Laboratory data

composition & method & value [cm2/s] \\
\hline
CdSe (P63mc): Thermal diffusivity (not conductivity) of CdSe with 6% of the Cd replaced by Mg, by infrared photothermal radiometry; down from 0.038 cm2/s for pure CdSe measured the same way & experiment & 0.016 \\